Reported measurements

| compound | elastic constant C11 [GPa], measured |
|---|---|
| MgO (Fm-3m, rocksalt) | 297 |
| YNi2B2C (I4/mmm, 300 K) | 294 |
| Cu0.972Au0.028 (Fm-3m) | 169 |
| CuCl (F-43m, 300 K) | 45 |